The band gap is 0 eV for manganese monogermanide, 4.68 eV for zinc germanate (Zn2GeO4), 0.71 eV for Mg2Ge0.8Si0.2 and 0 eV for Mn5Ge3.